Values from experiment

## Ta5Si3 (I4/mcm): Lattice constant a of Ta5Si3 in its high-temperature tetragonal W5Si3-type form (I4/mcm), in kX units (1 kX = 1.002 A)
Experimental results
value: 9.86 kX